Energy gap
- K2HgSnSe4: 2.01 eV
- mercury indium sulfide: 2.0 eV
- Hg3AsS4Br: 2.43 eV
- Hg3Te2I2: 1.93 eV
- holmium monobismuthide: 0 eV
- Ho4O4Se3: 1.34 eV